The band gap of BC2N (2.0 eV) is narrower than that of Bi4B2O9 (3.02 eV).

The band gap of B4LuRu4 is 0 eV, as it is metallic.

Cr2B5 has a band gap of 0 eV. It is a metal.

How wide is the band gap in B (β-rhombohedral)? It's 1.56 eV.

BaZnBO3F is an insulator. Its band gap is 5.56 eV.

LaNiBN has no band gap: it is a metal.

HoB12 has no band gap: it is a metal.

What is the band gap of Mg10Ir19B16? It has none, as it is a metal.

B2OsY is metallic, so its band gap is 0 eV.